{"formula": "TmCuSi (P63/mmc)", "source": "measured", "unit cell": "a = 4.134 Å, c = 7.172 Å, 17.69 Å³ per atom"}
{"formula": "NdSbAu (P63/mmc, 295 K)", "source": "measured", "unit cell": "a = 4.58 Å, c = 16.477 Å, 24.94 Å³ per atom"}
{"formula": "K0.95Ni1.86Se2 (I4/mmm)", "source": "measured", "unit cell": "a = 3.899 Å, c = 13.473 Å"}
{"formula": "YBaCuFeO5 (P4/mmm, tetragonal layered double perovskite, 300 K)", "source": "measured", "unit cell": "a = 3.872 Å, c = 7.657 Å"}
{"formula": "Fe2.01Mn0.03Mo2.98O8 (P63mc)", "source": "measured", "unit cell": "a = 5.782 Å, c = 10.053 Å"}
{"formula": "Nd3Fe5O12 (Ia-3d, 298 K)", "source": "measured", "unit cell": "a = 12.613 Å, 12.54 Å³ per atom"}
{"formula": "SrP3 (C2/m)", "source": "measured", "unit cell": "c = 5.69 Å"}
{"formula": "Fe3B (Pnma, polycrystal)", "source": "measured", "unit cell": "a = 5.43 Å, b = 6.66 Å, c = 4.45 Å"}
{"formula": "ThSi (Pnma)", "source": "measured", "unit cell": "a = 7.88 Å, b = 4.15 Å, c = 5.89 Å, 24.08 Å³ per atom"}
{"formula": "Co2Ni0.6Al0.4O4 (Fd-3m, nanostructure)", "source": "measured", "unit cell": "a = 8.067 Å"}
{"formula": "CaCl2 (Pnnm)", "source": "measured", "unit cell": "a = 6.24 Å, b = 6.43 Å, c = 4.2 Å, 28.09 Å³ per atom"}
{"formula": "BaN2 (C2/c, powder)", "source": "measured", "unit cell": "a = 7.171 Å, b = 4.395 Å, c = 7.236 Å"}